The forbidden gap of BaGa2GeSe6 is around 2.22 eV. MnAlGe has a forbidden gap of 0 eV. It is a metal.